| Compound | $E_g$ (eV) |
|---|---|
| InOOH | 3.7 |
| CoGa2O4 | 3.55 |
| Li0.031Ni0.969O | 3.84 |
| Ca2SnO4 | 5.05 |
| NbO2 | 0.88 |
| Ba3In2O6 | 2.8 |